Q: What band gap has been measured for InCuSeS (I-42d)?
A: 1.2 eV.

Task: give the experimental result for Hg3Se2Cl2 (I213, diffuse reflectance).
Answer: band gap 3.2 eV

Task: give the experimental result for CsPbBr2.25Cl0.75 (Pnma, optical absorption, 295 K).
Answer: band gap 2.7 eV

Q: What band gap has been measured for Ba2Mn2Sb2O (P63/mmc, transport gap: activated c-axis conductivity)?
A: 0.6 eV.